Table 3. Forbidden gap of some solids
Material	Eg (eV)
CaAl₂Si₂	0
CaMgSi	0.26
Cu1.95Zn1.00Ge0.37Si0.64Se4	1.78
SiO₂	9.0
CrSiTe₃	0.4
TiSi₂	0